Some typical values of the band gap are 1.26 eV for La3LuSe6, 1.0 eV for La4FeSb2S10, 0.26 eV for La2CoIrO6, 0 eV for LaRu2As2, 1.2 eV for lanthanum tungsten nitride and 3.8 eV for lanthanum dititanate (La2Ti2O7).